Cd4SiSe6
Gap: 1.95 eV

manganese selenide (MnSe)
Gap: 2.5 eV

zinc selenogallate
Gap: 2.2 eV

HfS1.2Se0.8
Gap: 1.66 eV

Tl4GeSe4
Gap: 1.6 eV

LiAsSe2
Gap: 1.06 eV